CsInSe2 exhibits a band gap of 2.81 eV.

For Cd3In2Te6, the band gap is about 1.16 eV.

Going from KInSnS4 to NdInO3, the band gap rises from 2.3 eV to 4.13 eV.